| Compound | Band gap (eV) |
|---|---|
| CeRu₃Si₂ | 0 |
| ditantalum silicide | 0 |
| EuCu₂SiS₄ | 2.36 |
| YFe₂SiC | 0 |
| yttrium monosilicate (Y₂SiO₅) | 6.69 |
| triuranium disilicide | 0 |